EuCuAs has a band gap of 0 eV. It is a metal.

KSnAs ($E_g$ = 0.65 eV) is a semiconductor.

What is the band gap of OsAs2? It is 0.9 eV.

For Ba2AsSbSe5, the band gap is about 1.43 eV.

What is the band gap of EuAuAs? It has none, as it is a metal.

$E_g$(RbZn4As3) = 0.58 eV.